What is the band gap of RbZn₂BBr₂O₃? It is approximately 5.79 eV.

Another example is Re₆S₈Br₂, with a band gap of about 1.7 eV.

How wide is the band gap in antimony sulfobromide (SbSBr)? It's 2.22 eV.

The accepted value for the band gap of RbSn₂Br₅ is 3.08 eV.